For Gd3Ga3Al2O12, the gap is approximately 5.96 eV.

What is the gap of Gd4Sb3? It has none, as it is a metal.

BaGdCuSe3 is known to have a gap of 1.96 eV.

The conduction band of Gd2SnSe5 lies 1.7 eV above its valence band.